Some typical values of the bandgap are 0 eV for LaNi₂P₂, 2.33 eV for Al0.44In0.56P, 2.58 eV for LiFeP₂O₇, 3.0 eV for Rb₄GeP₄S₁₂, 2.06 eV for NaGe₃P₃, 1.55 eV for CuP₂, 0.62 eV for Ge₃₀P₁₆Te₈, 2.3 eV for SnP₂S₆, 4.9 eV for Zn₃Pb₃TeP₂O₁₄ and 0.56 eV for InAs0.81P0.19.